Experimental results

| formula | unit cell, measured |
|---|---|
| RhTe6Cl3 (R-3c, 293 K) | a = 14.25 Å |
| Ca2SiB2O7 (P-421m) | a = 7.12 Å, c = 4.82 Å, 10.2 Å³ per atom |
| Cr3B4 (Immm) | c = 13.01 Å |
| CuFe2Ge2 (Pmma, powder, orthorhombic Pmma, 300 K) | a = 4.98 Å, b = 3.97 Å, c = 6.78 Å |